Measured properties

Zn(CoO2)2 (Fd-3m, film): Resistivity of a p-type ZnCo2O4 film with 30% of its Co replaced by Ni, Zn(Co0.7Ni0.3)2O4; Ni lowers it from 312.5 Ohm cm in the undoped film | measured | value 15.8 Ohm cm